Measured properties

Measurements on LuAuGe (P63mc) yield a unit cell of a = 4.38 Å, c = 7.11 Å.